CuCrO2 (R-3m, give or take 0.0015, in the basal plane, arising with the antiferromagnetic order, at 4.2 K, by electron spin resonance, on a single crystal) | lab-measured | electric polarisation 0.011 μC/cm²
FeBiO3 (R3c, roughly, along c, inferred from the component at 55° to it, at room temperature, from a ferroelectric hysteresis loop, on a single crystal) | lab-measured | electric polarisation 100 μC/cm²
Bi4Ti3O12 (Pc, on a single crystal) | lab-measured | electric polarisation 50 μC/cm²